Na₂CaV₄O₁₂
Forbidden gap: 2.92 eV

Na₂La₂Ti₃O₁₀
Forbidden gap: 3.5 eV

NaFe(WO₄)₂
Forbidden gap: 2.3 eV

NaF
Forbidden gap: 11.5 eV